FeNi2Se4 has no energy gap: it is a metal.

CsAgSe4 has a 1.63 eV energy gap.

CsInSe2 has an energy gap of about 2.81 eV.

BaIn2Se4 possesses an energy gap of 2.62 eV.